With a band gap of 1.8 eV, cesium tribromocuprate(II) (CsCuBr3) is a semiconductor. BaCeCuS3 and cupric selenite (CuSeO3) have band gaps of 1.8 and 3.9 eV, respectively. The accepted value for the band gap of CuSe2Cl is 1.45 eV. For copper(I) bromide, E_g = 2.99 eV. With a band gap of 0.94 eV, CuIn5Te8 is a semiconductor. Consider K2Cu2Sn2Se6, which has a band gap of 1.04 eV. Another example is copper gallium telluride (CuGaTe2), with a band gap of 1.23 eV. CuTlTe2 is characterized by a band gap of 0.9 eV. With a band gap of 2.04 eV, K2TiCu2S4 is a semiconductor.